Na2Zn2S3 is a wide-gap material whose band gap is approximately 3.6 eV.

How wide is the band gap in NaInS1.5Se0.5? It's 2.89 eV.

What is the band gap of SrY2S4? It is 3.1 eV.

Ca2SnS4 has a 2.32 eV band gap.